How wide is the bandgap in CsBaAsS₄? It's approximately 2.91 eV. For AgBi₃S₅, $E_g$ = 0.6 eV. The accepted value for the bandgap of CdSnSCl₂ is around 2.87 eV. The accepted value for the bandgap of BaHf0.64Zr0.36S3 is 1.96 eV.